Table 1. Bandgap of some solids
Material	$E_g$ (eV)
RbZn₂BO₃Cl₂	6.26
ZrAl	0